Table 2. Forbidden gap of some solids
Material	$E_g$ (eV)
Cs2BiAgCl6	2.77
Cs5Cu3Cl6I2	3.74
CuGa0.25In0.75Se2	1.13
Cu3YS3	1.78